Some typical values of the band gap are 2.3 eV for SnP2S6, 0 eV for Nb2P5, 0.28 eV for MnP4 (C2/c), 1.73 eV for Sn2P2Se6, 0 eV for LaOs4P12, 1.6 eV for BaGe7P12, 2.75 eV for Li3AlP2, 2.0 eV for BP, 1.91 eV for GaAs0.6P0.4 and 0.48 eV for V2PO5.